The band gap is 0.1 eV for InAs0.4Sb0.6, 2.22 eV for SbSBr, 0.2 eV for KHgSb, 0 eV for SrPt2Sb2, 0 eV for BaFe4Sb12 and 1.43 eV for Ba4SiSb2Se11.